Measured properties

compound, source, value [1 (in units of ω0², per unit strain)]
"C (Fd-3m): Phonon deformation potential q/ω0² of diamond's 1333 cm-1 zone-centre mode: relative change in squared frequency of the vibrations perpendicular to [001] per unit normal strain along [001], with the other strains zero; tensile strain is positive and softens the modes", lab-measured, -1.77